What is the gap of PuGa3? It has none, as it is a metal.

What is the gap of PuRh3? It has none, as it is a metal.

What is the gap of Ce3Pt3Sb4? It is 0.08 eV.

PtCoO2 is metallic, so its gap is 0 eV.